composition, source, magnon speed [km/s]
"CrSb (P63/mmc, in the basal plane, from magnons of 130 meV, by inelastic neutron scattering, on coaligned single crystals)", measured, 61